| Compound | Band-gap energy (eV) |
|---|---|
| Cs₂SnCl₆ | 3.9 |
| Cs₂SnGeBr₆ | 1.9 |
| CsTi0.5W1.5O6 | 3.5 |
| Cs3Sb0.26Bi1.74Cl9 | 2.95 |